CsHgNCl₂O₃
Bandgap: 3.1 eV

Hg₄BiSe₂Cl₅
Bandgap: 2.53 eV

Cd0.2995Hg0.7005Te
Bandgap: 0.23 eV

HgIBr
Bandgap: 2.7 eV

Ho₂S₃
Bandgap: 2.58 eV

HoFeO₃
Bandgap: 2.07 eV

HoCrO₃
Bandgap: 3.29 eV

HoBi
Bandgap: 0 eV

HoVO₄
Bandgap: 3.79 eV

Ho₃GaS₆
Bandgap: 3.03 eV